Table 6. Band gap of some solids
Material	Eg (eV)
Bi0.5Na0.5TiO3	3.3
Na2CaV4O12	2.92
NaYbSe2	1.9
Na2Zn2S3	3.6
Na2W4O13	3.1
NaTePO5	3.83
NaZrCuS3	1.4
NaSnAs	0.65
NaIn5S8	2.4
Na2ZnSn2S6	2.71